Measured properties

Mg2SiO4 (Imma) by measurement -> elastic constant C44 112 GPa
Fe0.394Ni0.606 (Fm-3m, 4 K) by measurement -> elastic constant C44 118.4 GPa
Cr2O3 (R-3c) by measurement -> elastic constant C44 159 GPa
Fe0.404Ni0.596 (Fm-3m, 4 K) by measurement -> elastic constant C44 117.6 GPa